CdTe (F-43m, film): Slope of the MnTe-like LO phonon frequency with Mn fraction x in Cd1-xMnxTe, for x from 0.10 to 0.33 (positive: the mode stiffens as Mn is added) by measurement -> value 29 cm-1 per unit x